[experimental] Cd(GaO2)2 (Fd-3m, powder, 295 K): Photon energy of the photoluminescence excitation maximum of the host's self-activated emission in unsubstituted CdGa2O4, the reference for a series in which it rises as Zn replaces Cd (an excitation peak that follows the gap, not an absorption edge): value = 30581 cm-1
[experimental] AlAs (F-43m, film): Frequency of the localized vibrational mode of a carbon acceptor on the As site in heavily carbon-doped AlAs, from Raman scattering: value = 634 cm-1
[experimental] GaCuS2 (I-42d): Photon energy of the sharp 4T1 to 6A1 crystal-field luminescence line of tetrahedral Fe3+ in iron-doped CuGaS2 (an internal d-d transition of the dopant, not a band gap): value = 4942 cm-1
[experimental] Sb2Te3 (R-3m, powder): Frequency of the Eg(2) Raman mode with 80% of the Sb replaced by Bi (Bi1.6Sb0.4Te3), down from a literature value of 114.2 cm-1 in pure Sb2Te3: value = 103.2 cm-1